Experimental results

| formula | magnetic order, measured |
|---|---|
| HoMn6Sn6 (P6/mmm) | ferrimagnetic |
| CeMo2Si2C (P4/mmm, down to 1.8 K, by heat capacity, on a polycrystal) | none |
| Na2BaNi(PO4)2 (P-3m1, trigonal P-3m1, 0.08 K) | antiferromagnetic |
| Nd (P63/mmc, at low temperature) | antiferromagnetic |
| PuS (Fm-3m) | none |
| CaNiSi2O6 (C2/c) | antiferromagnetic |
| CsCoCl3 (P63/mmc, at low temperature) | antiferromagnetic |
| BaMn2Ge2 (I4/mmm, with antiferromagnetic (001) planes of Mn, by neutron diffraction) | antiferromagnetic |
| Cu2Fe2Ge4O13 (P21/m, monoclinic, 1.5 K) | antiferromagnetic |
| Ru2UZn20 (Fd-3m) | none |
| FeAgO2 (P63/mmc, in a spiral with cycloid and proper screw components, at 5.5 K, by neutron diffraction, on a powder) | antiferromagnetic |
| LiOsO3 (R3c, down to 10 K, by neutron diffraction, on a powder) | none |